Experimental results

GePdYb (Imm2) | experimental | Curie temperature 11.4 K
PuP (Fm-3m, by magnetisation measurements) | experimental | Curie temperature 126 K
Co2FeSi (Fm-3m, by vibrating-sample magnetometry, on a polycrystal) | experimental | Curie temperature 1100 K
Cr2CuSe4 (Fd-3m) | experimental | Curie temperature 430 K